InSb (F-43m, film, 10 K): Orbital magnetic moment per substitutional Fe atom (positive is parallel to the spin moment) at 10 K in a 7 T field (not yet saturated), in InSb with 6% of the In replaced by Fe by measurement -> value 0.16 muB
Fe (Im-3m): Approximate local magnetic moment on a Co atom in body-centred cubic Fe-Co alloys, which stays nearly constant as the Co content changes by measurement -> value 1.8 muB
FeAgO2 (P63/mmc, powder, 5.5 K): Ordered Fe moment along c (the long axis of the ellipse) in the incommensurate elliptical spiral of 2H-AgFeO2 at 5.5 K, which propagates within the triangular Fe planes by measurement -> value 4.12 muB
Mn2AlB2 (Cmmm, powder, 8 K): Ferromagnetic component (along a) of the canted ordered moment at 8 K, mean per Mn/Fe atom, with 81% of the Mn replaced by Fe by measurement -> value 1.07 muB